| Crystal | E_g (eV) |
|---|---|
| NdVO₄ (zircon) | 3.72 |
| V₃O₅ | 0.62 |
| VOCl | 2.0 |
| ScV0.4P0.6O4 | 3.61 |